Some typical values of the gap are 1.21 eV for YMn2O5, 2.6 eV for MnZn(GeN2)2, 0 eV for MnAl3 and 0.86 eV for barium manganese arsenide.